For europium(II) hydride (EuH2), the band gap is 1.85 eV.

The accepted value for the band gap of EuV2BiO8 is approximately 2.64 eV.

What is the band gap of Eu3In2P4? It is approximately 0.5 eV.

The band gap of EuGePt is 0 eV, as it is metallic.

Consider K2EuGeSe5, which has a band gap of approximately 1.84 eV.

Eg(Cu2EuGeS4) = 2.32 eV.